DyMo6Se8 is a metallic conductor, and has no band gap. The band gap of TlDyP2Se6 (2.03 eV) is narrower than that of DyOCl (5.72 eV). Dy2Mo2O7 is characterized by a band gap of approximately 0.17 eV.